NaBi(WO4)2 is a wide-gap material whose bandgap is around 3.47 eV.

For WP, the bandgap is zero.